Laboratory data

| compound | value [site fraction], measured |
|---|---|
| Sb2Te3 (R-3m): Fraction of the outer 6-fold anion site (6c, beside the van der Waals gap) still occupied by Te in Sb2Te2.64Se0.36, the rest being Se (1 in pure Sb2Te3; 0.88 if Se were spread at random over both anion sites) | 0.979 |
| YCo5 (P6/mmm): Fraction of the 3g cobalt sites (those in the yttrium-free plane) occupied by Ni in YCo4.5Ni0.5, where Ni replaces 10% of the Co; below the random share of 0.10, so Ni prefers 2c to 3g | 0.06 |